magnesium diboride (MgB₂)
Gap: 0 eV

Na₄MgSi₂Se₆
Gap: 2.85 eV

Mg₂YVO₆
Gap: 2.9 eV

cesium magnesium trichloride (CsMgCl₃)
Gap: 8.5 eV

trimagnesium diarsenide (Mg₃As₂)
Gap: 2.6 eV

magnesium nitride (Mg₃N₂)
Gap: 2.8 eV